Values from experiment

formula, source, positron lifetime [ps]
Cu (Fm-3m), measured, 112
"V (Im-3m, on an annealed sample)", measured, 123
"Zr (P63/mmc, by positron annihilation lifetime spectroscopy, on an annealed sample)", measured, 162